| formula | unit cell, measured |
|---|---|
| Zn4B6O13 (I-43m) | a = 7.48 Å, 9.10 Å³ per atom |
| Sr3Ir2O7 (Ccce) | c = 5.521 Å |
| LaRu4P12 (Im-3) | a = 8.056 Å |
| C15H10O2 (P21/c, 135 K) | 9.50 Å³ per atom |
| Rb3NbO8 (I-42m) | a = 7.061 Å, c = 8.063 Å |
| YRh3C (Pm-3m, powder) | a = 4.126 Å |
| Sr2ZnReO6 (I4/m) | a = 5.579 Å, c = 8.005 Å, 12.46 Å³ per atom |
| Ti5Ga1.5Ge1.5 (P63/mcm) | a = 7.5 Å, c = 5.2 Å |